LiNb0.55Ta0.45O3 is characterized by a band gap of 3.97 eV.

Nb₃Sn is a metal (Eg = 0 eV).

Nb₃Ir is metallic, so its band gap is 0 eV.

NbO₂F is a wide-gap material. Its band gap is 3.2 eV.